Ga0.5In0.5As
Bandgap: 0.72 eV

CdGa2O4
Bandgap: 3.5 eV

Ca2GeGa2S6O
Bandgap: 3.15 eV

LuGa5Co
Bandgap: 0 eV